Laboratory data

[measured] In2CuAgSe4 (I-42d): unit cell = a = 5.94 Å, c = 11.63 Å
[measured] TaTe4 (P4/mcc): unit cell = a = 6.51 Å, c = 6.81 Å
[measured] Fe0.95Co0.05Si2 (Cmce, 93.7% dense): unit cell = a = 9.91 Å, b = 7.81 Å, c = 7.83 Å
[measured] Sb5PO10 (P212121): unit cell = a = 6.84 Å, b = 7.09 Å, c = 19.87 Å, 15.1 Å³ per atom
[measured] KLiMoH2O5 (Pbca, 293 K): unit cell = a = 7.74 Å, b = 12.85 Å, c = 10.61 Å, 13.2 Å³ per atom
[measured] Na2AlCoF7 (C2/c): unit cell = 12.0 Å³ per atom
[measured] AgBiSeS (Fm-3m, 298 K): unit cell = a = 5.73 Å
[measured] Ce2SbO2 (I4/mmm): unit cell = a = 4.01 Å, c = 13.7 Å, 22.0 Å³ per atom
[measured] TiZrHfMoNb (Im-3m, body-centered cubic solid solution): unit cell = a = 3.37 Å
[measured] Sm3Rh2 (R-3): unit cell = a = 8.7 Å, c = 16.53 Å
[measured] ScSb (Fm-3m, powder, 295 K): unit cell = a = 5.83 Å
[measured] Li7VN4 (Pa-3, 293 K): unit cell = a = 9.6 Å, 9.2 Å³ per atom
[measured] C5H3Cl2OP (P21, 293 K): unit cell = 14.5 Å³ per atom
[measured] Li2AuSb (F-43m): unit cell = a = 6.44 Å
[measured] Ge2Sb2Te5 (Fm-3m): unit cell = a = 6.03 Å
[measured] NaBe4SbO7 (P63mc): unit cell = a = 5.47 Å, c = 8.92 Å, 8.9 Å³ per atom
[measured] PuPt5 (P6/mmm): unit cell = a = 5.26 Å, c = 4.39 Å
[measured] CaIrO3 (Cmcm, 2 K): unit cell = a = 3.13 Å, b = 9.88 Å, c = 7.3 Å, 11.3 Å³ per atom
[measured] C4H3O3N5 (P21/c, 293 K): unit cell = 11.1 Å³ per atom
[measured] NbNi3 (Pmmn): unit cell = a = 4.26 Å, b = 5.12 Å, c = 4.57 Å, 12.4 Å³ per atom
[measured] V3Si (Pm-3n): unit cell = a = 4.72 Å
[measured] HoSiIr (Pnma): unit cell = a = 6.77 Å, b = 4.17 Å, c = 7.45 Å, 17.5 Å³ per atom
[measured] BaWO4 (I41/a): unit cell = a = 5.6 Å, c = 12.71 Å
[measured] MgSiO3 (Pbca): unit cell = a = 5.18 Å, b = 18.22 Å, c = 8.81 Å, 10.4 Å³ per atom